La₃Pd₄Ge₄ is a metal, with no band gap. What is the band gap of UPd₂Si₂? It has none, as it is a metal. LaPd₂B₂C is metallic, so its band gap is 0 eV. Pd₂HfIn is metallic, so its band gap is 0 eV. The conduction band of PdPAs lies about 0.45 eV above its valence band. K₂PdCl₄ has a 1.83 eV band gap. What is the band gap of Pd? It has none, as it is a metal. U₂Pd₂In is metallic, so its band gap is 0 eV. What is the band gap of YPd₂Pb? It has none, as it is a metal. ScPdSi has no band gap: it is a metal.